The forbidden gap in Hg₃Se₂Cl₂ amounts to about 3.2 eV. For Hg₃Bi₂S₂Cl₈, Eg = 3.26 eV. The forbidden gap in Cs₂NaInCl₆ amounts to approximately 4.9 eV. The forbidden gap in NbS₂Cl₂ amounts to 1.89 eV. It takes around 6.0 eV to lift an electron across the forbidden gap of KClO₄. Another example is C₅H₆ClN₃O₂, with a forbidden gap of 2.87 eV. Cs₃Sb₂Cl₉ is characterized by a forbidden gap of around 3.0 eV. The forbidden gap of Gd₂Cl₃ (0.85 eV) is narrower than that of FeOCl (1.9 eV). The forbidden gap in CuAlBr₂Cl₂ amounts to 4.39 eV.